Ba2ZnS3 is a wide-gap material whose energy gap is about 3.18 eV. CdS (wurtzite) is a semiconductor with an energy gap of about 2.42 eV. The energy gap of Ti5S is 0 eV, as it is metallic. The energy gap in TlS amounts to around 0.9 eV.